BaMn₂Sb₂'s band gap is 0.41 eV.

For manganese(II) selenide, the band gap is 2.5 eV.

With a band gap of 1.07 eV, LaOMnAs is a semiconductor.

For manganese gallium selenide, the band gap is 2.5 eV.

Mn0.55Zn0.45GeN2 is characterized by a band gap of around 2.6 eV.

Mn₄Si₇ and erbium manganite have band gaps of 0.6 and 1.6 eV, respectively.

For manganese disulfide (MnS₂), E_g = 2.0 eV.

Manganese aluminum germanide is a metal (E_g = 0 eV).

Li₂MnO₃ is a semiconductor. Its band gap is approximately 2.17 eV.